Band gap
- UAu2Al: 0 eV
- In2Au: 0 eV